Zr3Al3C5 is a metal, with no bandgap. How wide is the bandgap in Y4AlSiNO8? It's around 4.56 eV. LaAl3Pd2 has a bandgap of 0 eV. It is a metal. The bandgap in Al0.2Ga1.8O3 amounts to 4.79 eV. Consider Cu1.1Al0.9Se1.9, which has a bandgap of 2.61 eV. Cu9Al4 is a metal (E_g = 0 eV). What is the bandgap of AlRu? It has none, as it is a metal. Gd3Ga3Al2O12 has a wider bandgap (5.96 eV) than Al2Ag2Bi2S3Cl8 (2.2 eV). Aluminium has no bandgap: it is a metal.